It takes around 2.2 eV to lift an electron across the band gap of NaK3Sn3Se8. Sn (white) is a metal, with no band gap. LaSn3 has no band gap: it is a metal. It takes 1.85 eV to lift an electron across the band gap of AgAlSnSe4. Take the band gap of CuAgZnSnS4 to be around 1.4 eV. KSnAs is a semiconductor. Its band gap is approximately 0.65 eV. K2ZnSn2Se6 is known to have a band gap of 1.71 eV. The band gap of CsSnBr2.01Cl0.99 is 2.1 eV. K2Ag2Sn2S6 is a semiconductor with a band gap of 2.43 eV. Sn3O4 is known to have a band gap of 2.9 eV.